For ScV₆Sn₆, the band gap is zero. K₂Na₂Sn₃S₈ is a semiconductor with a band gap of around 2.38 eV.